CsCdYSe3's band gap is around 2.54 eV.

Cs2Tl2Cl6 is a semiconductor with a band gap of 2.5 eV.

Cs2SnI5.28Cl0.72 has a 1.38 eV band gap.

The band gap of Cs2LiYCl6 is 7.5 eV.

With a band gap of approximately 1.07 eV, Cs2ZnGe3Te8 is a semiconductor.

Cs4HgSe4HO0.5 possesses a band gap of approximately 1.7 eV.